Measured properties

[experimental] LiNO3 (R-3c, give or take 0.28, by differential scanning calorimetry, on a powder): heat of fusion = 24 kJ/mol
[experimental] SrTiO3 (Pm-3m, give or take 5, at 2,352 K, by differential thermal analysis, on a single crystal): heat of fusion = 120 kJ/mol